Take the band gap of YRuO3 to be 0.07 eV.

BaNbO2N possesses a band gap of 1.7 eV.

Consider SnWO4 (α), which has a band gap of around 1.7 eV.

What is the band gap of ZrV2O7? It is 2.05 eV.

$E_g$(BiMnO3) = 0.9 eV.

Pb2V3Se5O18 is characterized by a band gap of around 3.14 eV.

The accepted value for the band gap of Li2IrO3 is about 0.34 eV.

Another example is Sr2InSbO6, with a band gap of about 4.2 eV.

Another example is BaO, with a band gap of 4.0 eV.

With a band gap of about 3.6 eV, MgTi2O5 is a wide-gap material.